RbI (Fm-3m, film): Largest Cs fraction x at which the RbI-rich (rock-salt) Rb1-xCsxI solid solution was found in thin crystals grown from the melt between quartz plates; this range is wider than the limited solubility of the bulk system by measurement -> value 0.4 fraction x of Rb replaced by Cs